BaZnGeSe4's band gap is 2.46 eV. K2ZnS2 has a band gap of about 3.9 eV. What is the band gap of ZnGeAs2? It is 1.15 eV. Zn2InGaO5 possesses a band gap of 3.23 eV. Consider ZnSnP2 (chalcopyrite), which has a band gap of 1.66 eV. The conduction band of LiZnP lies around 2.04 eV above its valence band.